The forbidden gap of Y2C2Cl2 is 0 eV, as it is metallic. Y5Si3 is a metal ($E_g$ = 0 eV). Take the forbidden gap of CuYO2 to be about 3.5 eV. Yttrium monobismuthide is metallic, so its forbidden gap is 0 eV.